For LiLa3GeS7, the band gap is around 3.02 eV.

LiLaMgWO6 possesses a band gap of around 3.7 eV.